Reported measurements

Re (P63/mmc) by measurement -> Poisson's ratio 0.29
Cu6Sn5 (C2/c) by measurement -> Poisson's ratio 0.31
Ti2Hf3C2N3 (Fm-3m) by measurement -> Poisson's ratio 0.2
LiCl (Fm-3m, 300 K) by measurement -> Poisson's ratio 0.24
HfN0.94 (Fm-3m, 95.9% dense) by measurement -> Poisson's ratio 0.25
La3NbO7 (Cmcm, polycrystal, 97.3% dense) by measurement -> Poisson's ratio 0.27
CrSi2 (P6422) by measurement -> Poisson's ratio 0.16
Mg (P63/mmc) by measurement -> Poisson's ratio 0.29
Li0.9Mg0.1 (Im-3m, 298 K) by measurement -> Poisson's ratio 0.36
Gd2SrAl2O7 (I4/mmm, polycrystal) by measurement -> Poisson's ratio 0.24
H2 (P63/mmc, polycrystal, 4 K) by measurement -> Poisson's ratio 0.29
SiO2 (P42/mnm) by measurement -> Poisson's ratio 0.2
CoCu2SnS2Se2 (I-42m, 97% dense, 295 K) by measurement -> Poisson's ratio 0.32
Ti2CN (Fm-3m) by measurement -> Poisson's ratio 0.17
LiF (Fm-3m) by measurement -> Poisson's ratio 0.21
SiO2 (P3121, 295 K) by measurement -> Poisson's ratio 0.079
SiO2 (P41212) by measurement -> Poisson's ratio -0.16